Zn₃(PS₄)₂ is a wide-gap material with a band gap of about 3.3 eV. Take the band gap of InP to be 1.35 eV. For HfRuP, the band gap is zero. Ni₃P has no band gap: it is a metal. PdP₂'s band gap is around 0.65 eV. RhP₂ ($E_g$ = 1.0 eV) is a semiconductor.